Table 2. Band gap of some solids
Material	E_g (eV)
Mn0.47Zn0.53SiN2	3.8
ZnAs	0.9
K2Zn3Se4	3.0
ZnO	3.35